URu₄B₄ has no bandgap: it is a metal. Ruthenium oxide (RuO₂) is a metallic conductor, and has no bandgap. For NbRu₃, the bandgap is zero. What is the bandgap of Sn₇Ru₃? It has none, as it is a metal. RuPAs has a 0.8 eV bandgap. LaORuP has a bandgap of 0 eV. It is a metal. Another example is RuGe, with a bandgap of 0.15 eV. Y₃Ru₄Ge₁₃ has a bandgap of 0 eV. It is a metal. URuGa has no bandgap: it is a metal. CeORuP is a metallic conductor, and has no bandgap.